Some typical values of the band gap are 4.75 eV for Rb₂Cd(SeO₃)₂, 1.9 eV for FeOCl, 1.65 eV for ThSeO and 2.36 eV for BaTa₂V₂O₁₁.